The conduction band of YbV2BiO8 lies around 2.6 eV above its valence band. The band gap in NaYbSe2 amounts to around 1.9 eV. Yb2S3 is a semiconductor whose band gap is around 2.38 eV. YbC6 is a metal (Eg = 0 eV). YC2 is a metal (Eg = 0 eV). The band gap of YGa5Co is 0 eV, as it is metallic.